Table 6. Band gap of some solids
Material	Eg (eV)
Cu0.8Ag0.2In5S8	1.34
Cu0.68Ag0.3InTe2	0.9
RbHfCuS3	1.7
CuBaSiTe3	1.65